manganese thiophosphate (MnPS3)
Gap: 3.0 eV

GaInP2
Gap: 1.9 eV

yttrium phosphate
Gap: 8.1 eV

KDP
Gap: 7.0 eV

Cd2P3I
Gap: 1.74 eV

iron tetraphosphide
Gap: 0.32 eV

Cu6PS5Br
Gap: 2.2 eV

Rb2InP2S7
Gap: 3.23 eV

scandium monophosphide
Gap: 1.1 eV

gallium phosphide (GaP)
Gap: 2.26 eV